| Crystal | $E_g$ (eV) |
|---|---|
| ZnSnAs₂ | 0.7 |
| Rb₇NbAs₄ | 1.8 |
| Ga0.832In0.168As0.134Sb0.866 | 0.56 |
| Na0.35K0.65AsSe2 | 2.01 |